Take the band gap of NaSn0.5Fe0.5S2 to be 1.5 eV. With a band gap of 2.0 eV, La5Cu6O4S7 is a semiconductor. Ga2S3 is characterized by a band gap of 2.84 eV. For Tl2Hg3S4, $E_g$ = 2.05 eV. Sn2S3's band gap is 1.1 eV. What is the band gap of PrMo6S8? It has none, as it is a metal. Pu3S4 is a semiconductor with a band gap of about 0.5 eV. The band gap in Li2CoSn3S8 amounts to approximately 1.36 eV. With a band gap of 2.78 eV, K2Au2SnS4 is a semiconductor. GeS0.15Se0.85 exhibits a band gap of 1.21 eV.